Values from experiment

NaScP2O7 (P21/c, 293 K) | measured | unit cell 13.1 Å³ per atom
U2Pd2In (P4/mbm, tetragonal U3Si2-type) | measured | unit cell a = 7.64 Å, c = 3.75 Å